What is the band gap of LaOs4P12? It has none, as it is a metal. La3Sb4Au3 is a narrow-gap material with a band gap of approximately 0.15 eV. Sr0.93La0.07TiO3 is a wide-gap material whose band gap is about 3.15 eV. Another example is LaFS0.25Se0.75, with a band gap of 2.28 eV.